Table 1. Gap of some solids
Material	$E_g$ (eV)
CeNi2Sn2	0
TlGaSn2Se6	1.86
LuPd2Sn	0
Bi2Sn2O7	2.75
CdSnSCl2	2.87
Cu2HgSnS4	0.9